NH4H2PO4 is an insulator. Its bandgap is about 6.8 eV. Take the bandgap of CaCd2P2 to be about 1.58 eV. GaAs0.6P0.4 is known to have a bandgap of 1.91 eV. BPS4 exhibits a bandgap of 3.3 eV. Another example is RuP4, with a bandgap of 0.38 eV. LaFePO is a metal ($E_g$ = 0 eV).